Reported measurements

composition	shear modulus (measured) [GPa]
Os (P63/mmc)	275.2
Mg (P63/mmc)	17.3